Ni3Ga
Band-gap energy: 0 eV

Ni3(PO4)2
Band-gap energy: 4.74 eV

NpNiSi2
Band-gap energy: 0 eV

Np
Band-gap energy: 0 eV

NpN
Band-gap energy: 0 eV

Al8Fe4Np
Band-gap energy: 0 eV